Measured properties

compound & method & formation enthalpy [kJ/mol] \\
\hline
Si3N4 (Fd-3m, powder) & experiment & -776 \\
CdSb (Pbca, 298 K) & experiment & -14 \\
NbO2 (I41/a, 298 K) & experiment & -796 \\
Cu37.5Ni17Sn45.5 (P63/mmc, 298 K) & experiment & -1620 \\
GaSe (P-6m2, 298 K) & experiment & -159 \\
C3H7NO2 (P-1) & experiment & -517 \\
BP (F-43m, 298 K) & experiment & -116 \\
LaOF (R-3m, powder, 298 K) & experiment & -1210 \\